Table 3. Band gap of some solids
Material	$E_g$ (eV)
CsSn₂Br₅	3.3
CsAgTeS₃	2.4